Values from experiment

- LaAgSb2 (P4/nmm, powder): Zero-pressure bulk modulus B0 = -V dP/dV from a third-order Birch-Murnaghan fit of cell volume against hydrostatic pressure at room temperature (B0' fitted as 4.8): value (measured) 0.74 Mbar